Ce2Re3Si5 is metallic, so its bandgap is 0 eV. Re2Sc is a metal, with no bandgap.